Consider Ba2Cd(BO2)6, which has a band gap of about 4.59 eV. Another example is Ba3(VO4)2, with a band gap of around 3.8 eV. $E_g$(LaZrO2N) = 2.8 eV. The accepted value for the band gap of Pb2NbO2(SeO3)2Cl is about 3.67 eV. The band gap in InGaZn9O12 amounts to around 3.02 eV. Bi12SiO20 and Cs2LiVO4 have band gaps of 3.25 and 3.7 eV, respectively. How wide is the band gap in LaOCuSe? It's approximately 2.8 eV. $E_g$(CeNbO4) = 3.25 eV. LaLuO3 exhibits a band gap of 5.6 eV.